Measured properties

Experiment gives FeCl2 (R-3m, for Fe) an ordered moment of 4.5 μB. Experiments find that NdCoGe (P4/nmm, by neutron diffraction, on a powder, for Nd) has an ordered moment of 2.62 μB. Experiment gives Nb(FeGe)6 (P6/mmm, powder, for Fe, 2 K) an ordered moment of 2.05 μB. Experiment gives NpS (Fm-3m, for Np) an ordered moment of 0.9 μB. Experiments find that NiSeO3 (Pnma, powder, for Ni, 2.3 K) has an ordered moment of 2.11 μB. Experiments find that Ca2Mn3O8 (C2/m, powder, for Mn, 4 K) has an ordered moment of 2 μB. Experiment gives RbFeCl3 (P63/mmc, powder, for Fe, 1.6 K) an ordered moment of 2 μB. Experiments find that CeInPd2 (P63/mmc, for Ce) has an ordered moment of 0.11 μB. Experiments find that Sr2Ir0.88Rh0.12O4 (I41/a, doped, tetragonal layered perovskite, for Ir, 4 K) has an ordered moment of 0.18 μB. Experiment gives TbRuAsO (P4/nmm, polycrystal, for Tb, 1.5 K) an ordered moment of 5.76 μB. Experiments find that U2Fe3Ge (P63/mmc, hexagonal ternary Laves phase with Kagome lattice, for U) has an ordered moment of 0.45 μB. Experiment gives CeVGe3 (P63/mmc, for Ce, 2.7 K) an ordered moment of 0.49 μB.